| Crystal | Band-gap energy (eV) |
|---|---|
| Nb3In | 0 |
| HfNb | 0 |
| NbCl5 | 2.7 |
| CeNbO4 | 3.25 |